For BGSe (BaGa4Se7), E_g = 2.64 eV. Neodymium sesquiselenide (Nd2Se3) (E_g = 1.6 eV) is a semiconductor. The valence and conduction bands of Cu1.95Zn1.1Sn0.96Se4 are separated by approximately 1.01 eV. For LaS1.86Se0.14, the gap is 2.5 eV. Take the gap of Na2In2GeSe6 to be around 2.47 eV. Ga0.6In1.4Se3 has a gap of 2.09 eV.